Pb₅S₂I₆ exhibits a bandgap of around 1.8 eV.

The bandgap is 4.02 eV in KIO₃, against 1.74 eV in Cd₂P₃I.

What is the bandgap of CsMgI₃? It is around 4.8 eV.

AgIO₄ is a semiconductor. Its bandgap is 1.69 eV.

The conduction band of GeI₂ lies 2.59 eV above its valence band.

Cs2SnI5.28Br0.72 exhibits a bandgap of 1.29 eV.

KI has a wider bandgap (6.2 eV) than Bi₄O₅I₂ (2.18 eV).

For Ba0.999Eu0.001ClI, Eg = 6.26 eV.